Ag2CdGeS4 has a band gap of around 2.32 eV. FeAgO2 is characterized by a band gap of approximately 1.82 eV. What is the band gap of AgIn5Se8? It is around 1.1 eV. The band gap in silver bismuth ditelluride (AgBiTe2) amounts to 0.3 eV.